{"formula": "AlN (P63mc, film, 248 nm, at 632.8 nm, wurtzite, in the basal plane)", "source": "experimental", "refractive index": 2.08}
{"formula": "SrSiO3 (C2/c, at 656 nm, least principal value)", "source": "experimental", "refractive index": 1.596}
{"formula": "CsBr (Pm-3m, at 1000 nm, 293 K)", "source": "experimental", "refractive index": 1.6779}
{"formula": "KHCO3 (P21/c, at 589 nm, middle principal value)", "source": "experimental", "refractive index": 1.482}
{"formula": "LiCl (Fm-3m, at 589.3 nm)", "source": "experimental", "refractive index": 1.662}
{"formula": "Ca1.03Mn0.84Mg0.115Fe0.015C2O6 (R-3, at 589 nm, in the basal plane)", "source": "experimental", "refractive index": 1.727}
{"formula": "In2O3 (Ia-3)", "source": "experimental", "refractive index": 1.9985}
{"formula": "Lu3Al5O12 (Ia-3d, at 410 nm)", "source": "experimental", "refractive index": 1.869}
{"formula": "C (Fd-3m, doped, at 515 nm, diamond cubic)", "source": "experimental", "refractive index": 2.43}
{"formula": "SiC (P63mc, at 601.6 nm, along c, 300 K)", "source": "experimental", "refractive index": 2.7029}
{"formula": "Zn0.97Mg0.014Fe0.01Ca0.006CO3 (R-3c, at 589 nm, along c)", "source": "experimental", "refractive index": 1.6212}
{"formula": "BPO4 (I-4, at 400 nm, in the basal plane)", "source": "experimental", "refractive index": 1.6059}